Laboratory data

Task: give the experimental result for Fe4N (Pm-3m, film).
Answer: nanoindentation hardness 6.6 GPa

Task: give the experimental result for Cr3Si (Pm-3n, (110) face, load 0.015 N).
Answer: nanoindentation hardness 20.3 GPa

Q: What nanoindentation hardness has been measured for Nb7Co6 (R-3m, polycrystal)?
A: 10.9 GPa.

Q: What nanoindentation hardness has been measured for InAg3 (P63/mmc, load 0.02 N, 303 K)?
A: 1.78 GPa.

Task: give the experimental result for Bi2Te3 (R-3m, (0001) face, load 0.01 N).
Answer: nanoindentation hardness 1.7 GPa

Q: What nanoindentation hardness has been measured for Ti0.38Ta0.53V0.09C (Fm-3m, load 0.006 N)?
A: 32 GPa.

Q: What nanoindentation hardness has been measured for ReB2 (P63/mmc, polycrystal, 98.7% dense)?
A: 39.5 GPa.

Q: What nanoindentation hardness has been measured for Ta6Fe7 (R-3m, polycrystal, load 0.045 N)?
A: 16 GPa.

Q: What nanoindentation hardness has been measured for InN (P63mc, 295 K)?
A: 8.8 GPa.

Q: What nanoindentation hardness has been measured for TaC0.94 (Fm-3m, 98.3% dense)?
A: 13.3 GPa.

Task: give the experimental result for Ti0.34W0.66C (Fm-3m, load 0.006 N).
Answer: nanoindentation hardness 36.4 GPa

Q: What nanoindentation hardness has been measured for NbN0.98 (Fm-3m, film, (001) face)?
A: 17.8 GPa.

Q: What nanoindentation hardness has been measured for CaTi4(CuO4)3 (Im-3, polycrystal)?
A: 10.6 GPa.

Task: give the experimental result for CoNi (Fm-3m, (100) face).
Answer: nanoindentation hardness 0.83 GPa

Task: give the experimental result for ZrAl3 (I4/mmm, load 0.01 N, 295 K).
Answer: nanoindentation hardness 7.4 GPa

Q: What nanoindentation hardness has been measured for Ta0.04V0.96C (Fm-3m, load 0.006 N)?
A: 31.2 GPa.

Q: What nanoindentation hardness has been measured for Hf3C2N (Fm-3m, 99.98% dense)?
A: 33.5 GPa.

Q: What nanoindentation hardness has been measured for UCu5 (F-43m, polycrystal)?
A: 5.2 GPa.

Task: give the experimental result for Ta0.58Ti0.42C (Fm-3m, load 0.006 N).
Answer: nanoindentation hardness 30.7 GPa

Task: give the experimental result for HfTa4C5 (Fm-3m, 97.7% dense).
Answer: nanoindentation hardness 19.3 GPa

Task: give the experimental result for LiNbO3 (R3c).
Answer: nanoindentation hardness 8 GPa